Band gap
- Na4SnSe4: 2.17 eV
- Li2CdSnS4: 3.26 eV
- Na2SnO3: 4.2 eV
- La3Sn5: 0 eV
- PbSnS2: 1.05 eV
- Ce3Sn7: 0 eV
- Cs2Sn2S6: 2.44 eV
- SbSn: 0 eV
- Sn3PO5F: 3.62 eV
- SnWO4 (α): 1.7 eV